Laboratory data

formula, source, unit cell
SmSiRu (P4/nmm), measured, "a = 4.18 Å, c = 6.69 Å, 19.5 Å³ per atom"
"Na2FeH4C5N6O3 (Pnnm, 100 K)", measured, "a = 6.14 Å, b = 11.85 Å, c = 15.55 Å, 13.5 Å³ per atom"